Laboratory data

Fe1.023Sb (P63/mmc) | measured | unit cell a = 4.06 Å, c = 5.13 Å
ZnCdPt2 (P4/mmm) | measured | unit cell a = 2.9 Å, c = 7.24 Å, 15.22 Å³ per atom
Ni8Ge2B3 (Pmmn) | measured | unit cell a = 2.96 Å, b = 14.74 Å, c = 6.112 Å, 10.26 Å³ per atom
H4WN2O3 (P3221, 100 K) | measured | unit cell a = 5.798 Å, c = 9.234 Å, 8.96 Å³ per atom